Bandgap
- scandium phosphate: 7.2 eV
- magnesium tungstate: 4.06 eV
- Ti0.993V0.007O2: 3.18 eV
- BiPO4 (P21/c): 3.85 eV
- (Al0.17Ga0.83)2O3: 4.98 eV
- CaFeSeO (Pnma): 1.83 eV
- GaCuO2 (Pna21): 1.47 eV
- samarium orthoferrite (SmFeO3): 2.06 eV
- Ba2TbBiO6: 0.92 eV
- Co(SbO3)2: 1.82 eV